Another example is Cs4GeP4Se12, with a bandgap of 2.0 eV. La2Se3 is known to have a bandgap of about 2.3 eV. How wide is the bandgap in SiSe2? It's around 2.4 eV. Ho4O4Se3 has a bandgap of approximately 1.34 eV. With a bandgap of about 2.5 eV, Li2CdGeSe4 is a semiconductor. Cu3PSe4's bandgap is about 1.35 eV. Consider Ga2.5As1.5Se1.5, which has a bandgap of 1.6 eV. SrSe is characterized by a bandgap of approximately 3.81 eV. For SnS1.2Se0.8, $E_g$ = 1.71 eV. The bandgap of TlBiP2Se6 is 1.23 eV.